La2Se3 (E_g = 2.3 eV) is a semiconductor.

Another example is SrLa4Ti4O15, with a band gap of 3.82 eV.

E_g(BaLa2ZnO5) = 4.7 eV.

What is the band gap of LaAl3Pd2? It has none, as it is a metal.